The forbidden gap of LaSO is 2.56 eV.

Rh₂O₃ (I)'s forbidden gap is approximately 1.4 eV.

Sr₃Ti₂O₅F₄ exhibits a forbidden gap of approximately 3.51 eV.

The conduction band of SbO₂ lies about 3.26 eV above its valence band.

For La₂Sn₂O₇, E_g = 4.5 eV.

La₃Ni₄P₄O₂ is metallic, so its forbidden gap is 0 eV.